Another example is Zn2BHO4, with a band gap of around 5.33 eV. Zinc fluoride possesses a band gap of approximately 7.0 eV.